Values from experiment

| compound | value [K], lab-measured |
|---|---|
| TiAlCo2 (Fm-3m, polycrystal): Ferromagnetic Curie temperature of Co2TiAl with 50% of the Al replaced by Si (Co2TiAl0.5Si0.5); the temperature itself, not a shift, and the upper of two close transitions seen in 100 Oe (the other is at 270 K) | 278 |
| LaCoO3 (R-3c, polycrystal): Ferromagnetic transition temperature with 50% of the Co replaced by Ni (undoped LaCoO3 showed no transition) | 57 |
| Mn3Ge (P63/mmc, film, 30 nm, (0001) face): Néel temperature (non-collinear triangular antiferromagnetic order) of a 30 nm thick (0001) film of hexagonal Mn3Ge; close to the 390 ± 10 K that the source quotes for the bulk | 381.2 |
| Fe2B (I4/mcm): Ferromagnetic Curie temperature of Fe2B with 20% of the Fe replaced by Co, (Fe0.8Co0.2)2B; it falls with more Co | 966 |